With a band gap of around 1.6 eV, Pb₉As₄S₁₅ is a semiconductor.

As₂Se₃ has a wider band gap (2.1 eV) than KHgAs (0.14 eV).

NaSn₂As₂ is metallic, so its band gap is 0 eV.